UAsS is a metallic conductor, and has no bandgap. CuSSe has no bandgap: it is a metal. Sodium metathioantimonite (NaSbS2) (E_g = 1.73 eV) is a semiconductor. For MnSb2S4, E_g = 1.0 eV. Another example is SrZnGeS4, with a bandgap of 3.63 eV. Nb3S4 is metallic, so its bandgap is 0 eV.